| Compound | Bandgap (eV) |
|---|---|
| UGa5Ni | 0 |
| YbNi2Ge2 | 0 |
| ScNiSb | 0.38 |
| nickelous bromide | 3.5 |
| LaNiBN | 0 |
| CeNiGe2 | 0 |